Reported measurements

formula & method & magnetic order \\
\hline
Sr2YOsO6 (P21/c, in a type I fcc pattern, by neutron diffraction, at low temperature) & experiment & antiferromagnetic \\
CuGeO3 (Pmma, with a spin-Peierls singlet ground state, by magnetic susceptibility, on a single crystal) & experiment & none \\
Mn3B4 (Immm, collinear, by neutron diffraction) & experiment & antiferromagnetic \\
CeSn3 (Pm-3m, down to 1.6 K, by Mössbauer spectroscopy and magnetic susceptibility, on a powder) & experiment & none \\
Nd (Fm-3m, by magnetic susceptibility, at low temperature) & experiment & ferromagnetic \\
Ho2Si2O7 (Pna21, orthorhombic E-type) & experiment & antiferromagnetic \\
DyPdSn (Pnma, down to 4.2 K, by magnetic susceptibility) & experiment & antiferromagnetic \\
MnAlCu2 (Fm-3m, at 4 K, by vibrating-sample magnetometry, on single crystals) & experiment & ferromagnetic \\